Laboratory data

In the laboratory, Sr0.8La0.2FeO2.994 (Pm-3m) shows a unit cell of a = 3.866 Å.
In the laboratory, Pb0.9Cd0.1I2 (P63mc, 4-layer polytype, 290 K) shows a unit cell of a = 4.529 Å, c = 13.96 Å.